| Material | Bandgap (eV) |
|---|---|
| Cs3Bi2Br4.48Cl4.52 | 2.78 |
| Cs2Cd3Te4 | 2.45 |
| CsSn2Br5 | 3.3 |
| CsHgSbSe3 | 1.65 |